When NaCr(SO4)2 (C2/m) is measured, the unit cell is a = 7.956 Å, b = 5.112 Å, c = 7.109 Å.
Researchers measured Sr2RuO4 (I4/mmm, 295 K) and found that its unit cell is a = 3.869 Å, c = 12.746 Å, 13.63 Å³ per atom.
Researchers measured IrO2 (P42/mnm, powder) and found that its unit cell is a = 4.498 Å, c = 3.154 Å.
Researchers measured Mn2GaC (P63/mmc, film, 100 nm) and found that its unit cell is a = 2.9 Å, c = 12.55 Å.
When Li3GdB2O6 (P21/c) is measured, the unit cell is 10.52 Å³ per atom.
When Ca3SnN (Pm-3m, powder) is measured, the unit cell is a = 4.946 Å.
Researchers measured NdMnO3 (Pnma, powder, 295 K) and found that its unit cell is c = 5.429 Å.
Researchers measured Fe2CoGe (F-43m, polycrystal, 295 K) and found that its unit cell is a = 5.78 Å.